The band gap is 3.62 eV for RbPb₂Cl₂Br₃, 6.16 eV for Cs2NaY0.997Ce0.003Br6, 1.73 eV for Cs₂TeBr₄I₂, 2.67 eV for Cs3Bi2Br6.75Cl2.25, 3.14 eV for Rb₂SnBr₃Cl₃ and 2.06 eV for Tl₂TeBr₆.